Table 4. Band gap of some solids
Material	Eg (eV)
TaTe4	0
PtTa	0
LiNb0.11Ta0.89O3	4.01
Ga2SnTa5	0
RbWTaO6	3.8
Ta3Ir	0